RbTiPO5 is a wide-gap material with a band gap of approximately 3.35 eV. With a band gap of around 4.0 eV, RbIO3 is a wide-gap material. Eg(RbAu(IO3)4) = 2.5 eV. The conduction band of RbBr lies 7.4 eV above its valence band. For RbEr2AsS7, the band gap is around 2.42 eV. RbV3Sb5 is a metallic conductor, and has no band gap.